| Material | Band gap (eV) |
|---|---|
| Mn0.55Zn0.45GeN2 | 2.6 |
| Na8Eu2(Ge2S6)2 | 2.15 |
| Ge0.914Sn0.086 | 0.59 |
| RbGaGeS4 | 3.26 |